Experimental results

[experimental] BaTiO3 (R3m): Initial rate at which hydrostatic pressure, up to 3 GPa, lowers the temperature of the rhombohedral-orthorhombic ferroelectric transition of BaTiO3, measured on heating (positive means the transition temperature falls): value = 13.5 K/GPa